Laboratory data

| compound | melting point [K], lab-measured |
|---|---|
| Re2O7 (P212121) | 570 |
| K3TbBr6 (Fm-3m) | 983 |